Table 9. Gap of some solids
Material	$E_g$ (eV)
RbCu2VS4	1.45
sodium antimony disulfide	1.73